Table 2. Band gap of some solids
Material	E_g (eV)
CeIn₂Ni₉	0
Ce₂Ge₅Rh₃	0
CeTi₂O₆	2.7
KCeSe₄	1.59
CeFe₂Ge₂	0
CeSi	0
CeErS₃	1.3
Ce₃Sn₇	0
Ce(AgGe)₂	0
CeRh₃	0